For BiYWO6, the bandgap is around 2.71 eV. Sr2MgWO6 is a wide-gap material. Its bandgap is approximately 3.6 eV. Ba1.25Sr0.75ZnWO6 has a 3.34 eV bandgap. MoWC2 is metallic, so its bandgap is 0 eV.